LiBiO3
Band gap: 1.63 eV

Tb2O3
Band gap: 3.8 eV

Mn2O3
Band gap: 0.45 eV

MgTiO3
Band gap: 3.7 eV

ZnBaOS
Band gap: 3.9 eV

Fe10Ti10O35
Band gap: 2.5 eV

VAl(TeO4)2
Band gap: 2.9 eV

Y2O3
Band gap: 5.6 eV

RbBe2BO3F2
Band gap: 8.18 eV

Nd4Se3O4
Band gap: 1.87 eV